Table 2. Gap of some solids
Material	$E_g$ (eV)
AgIn0.95Sn0.05O2	2.05
CsAgSe4	1.63
AgNb0.35Ta0.65O3	3.0
AgBiSeO	0.95
AgMnO2	1.43
ErAgGe	0